Some typical values of the band gap are 2.1 eV for ZnSiP2, 0 eV for Pa, 2.67 eV for PbFe0.5Nb0.5O3, 2.47 eV for CsPbBr2.1Cl0.9, 1.59 eV for Pb19As26S58 and 2.72 eV for CsPbBr1.5Cl1.5.